| Compound | $E_g$ (eV) |
|---|---|
| CdTiO₃ | 2.8 |
| K₂Ti₄O₉ | 3.54 |
| Cd0.5Ca0.5O | 2.83 |
| Te₂P₂O₉ | 4.3 |
| Ba₂NiWO₆ | 3.2 |
| Lu0.5Pr0.5VO4 | 3.21 |
| CdO | 0.84 |
| Ni(HO)₂ | 3.5 |
| MnO₂ (β) | 0.26 |
| KLaTiO₄ | 4.09 |